| compound | value [dimensionless], experimental |
|---|---|
| ThO2 (Fm-3m, at 390 nm): Anisotropy of the optical permittivity's response to elastic strain: the photoelastic tensor ratio (P11 - P12 - 2 P44)/P12 in cubic axes at 390 nm, which is zero for an isotropic response; measured with acoustic strain pulses, not static biaxial strain | -1.2 |
| AlH3 (R-3c, powder, 295 K): Pressure derivative of the bulk modulus, K0' = dK/dP at zero pressure (positive: stiffens under compression), from a third-order Birch-Murnaghan fit to the room-temperature volume of alpha-AlH3 up to about 50 GPa; uncertainty 0.5 | 3.6 |
| BN (F-43m, 300 K): Isothermal mode Grüneisen parameter, -dln(frequency)/dln(volume), of the zone-centre TO Raman phonon of cubic BN at 300 K under hydrostatic pressure up to 21 GPa; positive means the phonon stiffens on compression | 1.251 |
| K (Im-3m, 298 K): Thermodynamic Grüneisen parameter of bcc K at 298 K under 5 kbar of hydrostatic pressure (V/V0 = 0.889); down from 1.27 at zero pressure | 1.02 |
| K (Im-3m, 298 K): Thermodynamic Grüneisen parameter of bcc K at 298 K under 20 kbar of hydrostatic pressure (V/V0 = 0.729); down from 1.27 at zero pressure | 0.81 |
| K (Im-3m, 298 K): Thermodynamic Grüneisen parameter of bcc K at 298 K under 15 kbar of hydrostatic pressure (V/V0 = 0.769); down from 1.27 at zero pressure | 0.86 |
| BN (P63mc, powder, 295 K): Pressure derivative of the isothermal bulk modulus of wurtzite BN, dB0/dp at zero pressure (positive: stiffens under compression), from the pressure-volume relation up to 66 GPa at room temperature, fitted together with B0 = 375 GPa | 4.9 |
| Pt (Fm-3m): Kraut-Kennedy coefficient C in Tm = T0[1 + C(1 - V/V0)], with T0 = 2041 K, fitted to platinum's measured melting points up to 107 GPa, 0 to 20% volume compression (positive: compression raises the melting point) | 6 |
| Lu2Si2O7 (C2/m, powder): EPR g factor of the paramagnetic O- centre (a hole trapped on an oxygen next to Ca2+ on a Lu site) formed by X-ray irradiation at room temperature in Lu2Si2O7 with nominally 0.5% of Lu replaced by Ca and 0.2% by Ce | 2.011 |
| Ru (P63/mmc, powder): Pressure derivative of the isothermal bulk modulus, dK/dP at zero pressure, of hcp Ru at room temperature, from a third-order Birch-Murnaghan fit to volumes measured up to about 150 GPa (K0 = 323 GPa); positive means stiffening under compression | 4.15 |
| TiC (Fm-3m, powder): Pressure derivative of the bulk modulus, K0' = dK/dP at zero pressure, of cubic TiC from its room-temperature volume compression curve (positive: the lattice stiffens as it is compressed), paired with K0 = 254(7) GPa | 4.8 |
| InCuSe2 (I-42d, film, 803 K): Poisson ratio ν (±0.07) linking out-of-plane to in-plane strain under biaxial stress, ε⊥ = −2ν/(1−ν)·ε∥ (positive: in-plane compression expands the film along its normal). From the change of the 112 spacings as about 0.13% compressive in-plane strain relaxed in a polycrystalline CuInSe2 film at 530 °C; not specific to the (100) plane | 0.3 |